Another example is HgSO4, with a gap of 4.13 eV.

ScV0.4P0.6O4 is a wide-gap material. Its gap is 3.61 eV.